The bandgap in CuIn2Se3.5 amounts to 1.22 eV. Going from Pb3Se2Br2 to SnS1.2Se0.8, the bandgap rises from 1.48 eV to 1.71 eV. Consider Ag2SnSe3, which has a bandgap of 0.81 eV. BaHgSe2 has a bandgap of approximately 1.56 eV. Li2BaSiSe4 has a bandgap of approximately 2.47 eV. Sm4Se3O4 is a semiconductor. Its bandgap is about 1.9 eV. With a bandgap of 1.26 eV, Tl2SnHgSe4 is a semiconductor. Niobium diselenide (NbSe2) has a bandgap of 0 eV. It is a metal. The accepted value for the bandgap of Cu1.95Zn1.00Ge0.37Si0.64Se4 is 1.78 eV.